Reported measurements

As measured, C3H7O2N (P-1, at 265 K, by torsion and mass effusion) is found to have a sublimation enthalpy of 78 kJ/mol.